By experiment, one obtains for NaAgGa6Te10 (R32, 95% dense, 295 K) a mean speed of sound of 1.75 km/s.
By experiment, one obtains for SnGa6Te10 (P3221, polycrystal, 97% dense, 295 K) a mean speed of sound of 1.814 km/s.
By experiment, one obtains for MgSiO3 (Pbca) a mean speed of sound of 5.376 km/s.
By experiment, one obtains for Mg2SiO4 (Pnma) a mean speed of sound of 5.553 km/s.
Measurements on ZnFe2O4 (Fd-3m) yield a mean speed of sound of 4.192 km/s.
By experiment, one obtains for TaFeSb (F-43m, polycrystal, 300 K) a mean speed of sound of 2.907 km/s.
Measurements on Zr0.88NiBi (F-43m, ceramic, cubic half-Heusler with random Zr vacancies) yield a mean speed of sound of 2.5 km/s.
By experiment, one obtains for SrCuSb (P63/mmc, polycrystal, 99% dense, 295 K) a mean speed of sound of 2.8 km/s.
By experiment, one obtains for SrZnSb2 (Pnma, polycrystal, 295 K) a mean speed of sound of 2.27 km/s.
Measurements on PbS (Fm-3m) yield a mean speed of sound of 2.128 km/s.
By experiment, one obtains for ScAuSn (F-43m, polycrystal) a mean speed of sound of 2.906 km/s.
By experiment, one obtains for Zr0.7Ti0.3 (P63/mmc, 298 K) a mean speed of sound of 2.684 km/s.
By experiment, one obtains for Cu (Fm-3m) a mean speed of sound of 2.612 km/s.
Measurements on Be (P63/mmc) yield a mean speed of sound of 9.665 km/s.
Measurements on CuBiSeO (P4/nmm, polycrystal, 295 K) yield a mean speed of sound of 2.107 km/s.
By experiment, one obtains for Cs2SnI6 (Fm-3m) a mean speed of sound of 1.158 km/s.